The bandgap is 3.27 eV for terbium chromite and 0 eV for heptachromium tricarbide.